holmium manganite
Energy gap: 1.35 eV

Zn0.51Mn0.49Ga2Se4
Energy gap: 2.38 eV

YMn2O5
Energy gap: 1.21 eV

Sm2Mn3Sb4S12
Energy gap: 1.5 eV

Mn2Ga
Energy gap: 0 eV

Tl2Mn2O7
Energy gap: 1.6 eV

manganese arsenide
Energy gap: 0 eV

Sr2MnGe2OS6
Energy gap: 3.2 eV

zinc manganite (ZnMn2O4)
Energy gap: 1.7 eV

manganese phosphide (MnP)
Energy gap: 0 eV